Cs2In2Cl6 is a semiconductor with an energy gap of about 3.0 eV. In2Cu0.9AgTe4 is a semiconductor with an energy gap of 0.89 eV. For CdIn2Se4 (α), E_g = 1.51 eV. InAs0.66P0.34 is a semiconductor. Its energy gap is approximately 0.7 eV.